For Ba2FeBiS5, $E_g$ = 1.28 eV.

PbBi2Nb2O9 exhibits a band gap of about 2.88 eV.